For BaHf0.365Zr0.635S3, E_g = 1.89 eV. What is the energy gap of Ca5As2(NH)2? It is 2.01 eV.